Values from experiment

composition, source, unit cell
"Pb3F8 (C2/c, powder, monoclinic I2/a, I2/a setting, 298 K)", lab-measured, "a = 8.843 Å, b = 7.543 Å, c = 10.234 Å"
Ga3Te3I (Pnma), lab-measured, "a = 11.168 Å, b = 4.102 Å, c = 19.529 Å, 31.95 Å³ per atom"
NiCoFeCr (Fm-3m), lab-measured, a = 3.571 Å
AgLuMo2O8 (I-4), lab-measured, "a = 5.174 Å, c = 11.37 Å"